ZrSi2 has a gap of 0 eV. It is a metal. Zr3N4 (I-43d) is a semiconductor. Its gap is about 1.6 eV. The conduction band of Ca(ZnSb)2 lies approximately 0.26 eV above its valence band. CuZn is a metal (Eg = 0 eV). How wide is the gap in KZn2BO3Cl2? It's around 6.39 eV. EuZn2Sb2 has a 0.45 eV gap. Consider Zn0.5Mg0.5Ga2O4, which has a gap of 4.75 eV. ZnCdSe2 has a gap of approximately 2.1 eV. Na2ZnSe2 possesses a gap of 2.9 eV. CeZn3P3 is known to have a gap of 0.37 eV.